Table 6. Band gap of some solids
Material	$E_g$ (eV)
CeRuSi3	0
CeRu4As12	0.1
CeNiGe2	0
Ce2Ni3Si5	0
Ce7Rh3	0
Ce2Zn17	0
CePtIn	0
CeYbS3	1.3
CsCdCeSe3	2.4
Ce2CoIn8	0